What is the band gap of UPt4Au? It has none, as it is a metal.

MnU6 has a band gap of 0 eV. It is a metal.

Hg3Te2UCl6 (E_g = 2.6 eV) is a semiconductor.

The band gap of U is 0 eV, as it is metallic.

UB2 has a band gap of 0 eV. It is a metal.

UPd2Si2 is a metal (E_g = 0 eV).

Pd2SnU2 is a metal, with no band gap.

The conduction band of UO2 lies around 2.1 eV above its valence band.

URuGa is a metallic conductor, and has no band gap.

UPt is metallic, so its band gap is 0 eV.